Table 8. Gap of some solids
Material	E_g (eV)
cadmium diarsenide	1.0
boron monoarsenide	1.82
OsAs2	0.9
Ba2As1.25Bi0.75Se5	1.37
CuAuSe4	0.52
AuGa	0